Band-gap energy
- BaRu2As2: 0 eV
- As0.19P0.81: 0.2 eV